## Ti (P63/mmc, powder, 295 K): Pressure at which hcp α-Ti begins to transform to hexagonal ω-Ti (P6/mmm) on compression at room temperature in a nearly hydrostatic 4:1 methanol-ethanol medium; the transition is complete at 14.7 GPa and ω is retained on release
Measured results
value: 10.2 GPa

## SnAs (Fm-3m): Pressure at which rock-salt (NaCl-type) SnAs transforms to the CsCl-type structure on compression (approximate)
Measured results
value: 32 GPa

## TlBiS2 (R-3m): Measured bulk modulus of rhombohedral TlBiS2, -V dP/dV: the rise in hydrostatic pressure per unit fractional decrease of volume (positive means the cell shrinks under pressure)
Measured results
value: 37.65 GPa

## Sr3Ir2O7 (Ccce, double-layer Ruddlesden-Popper): insulator to nearly metallic state
Measured results
value: 13.2 GPa